Experimental results

compound	electron–phonon coupling constant (measured)
HfRe2 (P63/mmc, McMillan)	0.67
LiPd2Si (Fm-3m, ceramic, full Heusler L21, McMillan)	0.49